What is the band gap of Li₂MnSn₃S₈? It is 1.28 eV. Nb₂SnC has no band gap: it is a metal. Eg(Cu₃LiSn₂O₆) = 2.2 eV. The band gap of K₂BaSnS₄ is 3.09 eV. BaSn₅ has a band gap of 0 eV. It is a metal. Cu₂HgSnSe₄ is known to have a band gap of around 0.17 eV.